Reported measurements

## GeTe (R3m, polycrystal, 8.2e+20 carriers per cm³, Hall, 295 K)
Lab-measured results
hole mobility: 52.59 cm²/(V s)

## Bi2TeI (R-3m, 8.1e+20 carriers per cm³, in the basal plane, Hall, 295 K)
Lab-measured results
hole mobility: 2.3 cm²/(V s)

## PbTe (Fm-3m, 5e+18 carriers per cm³, Hall, 295 K)
Lab-measured results
hole mobility: 970 cm²/(V s)

## Cu2Ga0.03Ge0.97Se3 (Imm2, 4.6e+20 carriers per cm³, Hall, 295 K)
Lab-measured results
hole mobility: 3.33 cm²/(V s)

## GeSe (Pnma, 295 K)
Lab-measured results
hole mobility: 70 cm²/(V s)

## CuBiSeO (P4/nmm, 5.1e+18 carriers per cm³, Hall, 295 K)
Lab-measured results
hole mobility: 2.4 cm²/(V s)

## Eu(ZnSb)2 (P-3m1, 2.8e+19 carriers per cm³, Hall, 300 K)
Lab-measured results
hole mobility: 200 cm²/(V s)

## CdTe (F-43m, 295 K)
Lab-measured results
hole mobility: 100 cm²/(V s)

## BaCu2S2 (Pnma, film, Hall, 295 K)
Lab-measured results
hole mobility: 3.5 cm²/(V s)

## CsSnBr3 (Pm-3m, 1e+18 carriers per cm³, Hall, 295 K)
Lab-measured results
hole mobility: 36 cm²/(V s)

## B6As (R-3m, Hall, 295 K)
Lab-measured results
hole mobility: 20 cm²/(V s)

## Pb0.3Sn0.7Se0.3Te0.7 (Fm-3m, 2.2e+20 carriers per cm³, Hall, 295 K)
Lab-measured results
hole mobility: 75.29 cm²/(V s)